Band gap
- Cu3V2O8: 2.0 eV
- VSi2: 0 eV
- TmV2BiO8: 2.61 eV
- FeVO4: 2.1 eV
- Rb2LiVO4: 3.8 eV
- V: 0 eV
- V2AlC: 0 eV
- CaV2O4: 0.07 eV
- VO2: 0.65 eV
- V2O5: 2.24 eV